How wide is the band gap in BaAl₂O₄? It's about 5.8 eV.

For Al0.08In1.92Se3, $E_g$ = 1.8 eV.

AlLa has no band gap: it is a metal.

MoAl₃ is a metallic conductor, and has no band gap.

HfAl₃ is a metal ($E_g$ = 0 eV).

For CeAl₂, the band gap is zero.